Na6ZnSe4 is characterized by an energy gap of 3.0 eV. It takes around 2.4 eV to lift an electron across the energy gap of NaIn5S8. For NaRhO2, $E_g$ = 1.8 eV. It takes around 0.47 eV to lift an electron across the energy gap of NaSbTe2. Cs2NaInCl6 is a wide-gap material. Its energy gap is about 4.9 eV. The energy gap of NaVO3 is approximately 3.1 eV. Consider Cs2NaYI6, which has an energy gap of approximately 3.65 eV. $E_g$(NaYbO2) = 4.5 eV. With an energy gap of around 3.25 eV, Na2ZnGe2S6 is a wide-gap material. For CaSiN2 (orthorhombic), $E_g$ = 4.16 eV.